AsI3(S8)3
Band gap: 2.31 eV

YbS
Band gap: 1.0 eV

Li2Mg2Ge2S6
Band gap: 3.18 eV

Zr0.8Ti0.2S3
Band gap: 1.65 eV